| compound | value [orders of magnitude], measured |
|---|---|
| WS2 (P63/mmc, 290 K): Fall in the electrical resistivity of bulk 2H-WS2 at 290 K as pressure rises from 10 GPa (2e2 Ohm cm) to 36 GPa (3e-4 Ohm cm), across its metallisation (positive: resistivity decreases) | 6 |